compound	value (measured) [dimensionless]
WO3 (Pm-3m, nanostructure, 4 K): EPR g factor, perpendicular component, of Cu2+ (S = 1/2) in cubic WO3 nanoparticles with 0.5 to 2 mol% Cu. It is smaller than the parallel one (2.42), which marks a tetragonally (Jahn-Teller) distorted oxygen octahedron around the Cu	2.085
CaO (Fm-3m): Isothermal Anderson-Grüneisen parameter of rock-salt CaO, δT = -B_T (∂ ln α_V/∂p)_T, in the zero-pressure limit (positive means that pressure lowers the thermal expansion coefficient): lower end of the experimental range 5.01-6.19 over the temperatures measured. It comes from the temperature dependence of the bulk modulus and the expansion at 1 bar, not from expansion measured under pressure	5.01
Sn3N4 (Fd-3m, powder): Pressure derivative K0' = dK/dP of the bulk modulus of spinel Sn3N4, from a third-order Birch-Murnaghan fit (K0 = 191.8 GPa) to cell volume against quasi-hydrostatic pressure up to about 80 GPa; positive means the crystal stiffens as it is compressed	3.97
Pt (Fm-3m, powder): Volume exponent q = dln(gamma)/dln(V) of the thermal Grüneisen parameter gamma under compression (positive means gamma falls as pressure rises), from a Mie-Grüneisen fit to P-V-T data at 300-1873 K up to 28 GPa; uncertainty ±0.5	0.5